For Pr2Rh3Ge5, the band gap is zero.

For Co2MnGe, the band gap is zero.

Si0.068Ge0.916Sn0.016's band gap is 0.71 eV.

Cs4GeP4S12 exhibits a band gap of 3.1 eV.

With a band gap of approximately 3.17 eV, Na2In2GeS6 is a wide-gap material.

RuGe possesses a band gap of around 0.15 eV.